Values from experiment

formula	Poisson's ratio (measured)
Sc (P63/mmc, polycrystal, 295 K)	0.28